Table 6. Band gap of some solids
Material	E_g (eV)
Ca	0
CaHg	0